ZrNi2Sn
Bandgap: 0 eV

La6Ni6P17
Bandgap: 0 eV

CeNi2Si2
Bandgap: 0 eV

FeNi2Se4
Bandgap: 0 eV

Y2NiMnO6
Bandgap: 1.68 eV

Ca2NiOsO6
Bandgap: 0.33 eV